Some typical values of the band gap are 0 eV for Ti5Ge3, 1.83 eV for Rb2Ag2GeSe4, 2.46 eV for K4GeSe4, 1.65 eV for germanium monosulfide (GeS), 2.6 eV for Mn0.55Zn0.45GeN2, 4.65 eV for Li2GeTeO6, 1.64 eV for TaIrGe, 0.75 eV for Mg2Ge0.4Si0.6, 0 eV for scandium digermanide and 0 eV for Ba3Ir4Ge16.